Consider Ta2NiS5, which has a forbidden gap of about 0.27 eV.

The conduction band of Ag2CdGeS4 lies 2.32 eV above its valence band.

Cu2BaSnSe3S is a semiconductor with a forbidden gap of approximately 1.55 eV.

The valence and conduction bands of Cu2Sn3S7 are separated by 0.93 eV.